Gap
- YNiBC: 0 eV
- CsGeB3O7: 5.76 eV
- BaZnBO3F: 5.56 eV
- BaHgGeSe4: 2.49 eV
- BaRu2As2: 0 eV
- Ba0.4Sr0.6Nb2O6: 3.35 eV